AgScO2 possesses a band gap of 3.8 eV.

The band gap of AgCNO is around 4.0 eV.

Going from La2CoIrO6 to sodium stannate (Na2SnO3), the band gap rises from 0.26 eV to 4.2 eV.

Sr2GeGa2S6O exhibits a band gap of approximately 3.15 eV.

For NaFe(WO4)2, the band gap is about 2.3 eV.

YMn2O5 and yttrium nickel manganite have band gaps of 1.21 and 1.68 eV, respectively.

E_g(Ba3Y4O9) = 5.59 eV.

What is the band gap of Ge(SeO3)2? It is 5.27 eV.